What is the band gap of Zn3V2TeO10? It is 2.96 eV.

Take the band gap of CeV2BiO8 to be 1.69 eV.

The conduction band of Pb2VO2(SeO3)2Cl lies 2.41 eV above its valence band.

For GaV4Se8, the band gap is 0.17 eV.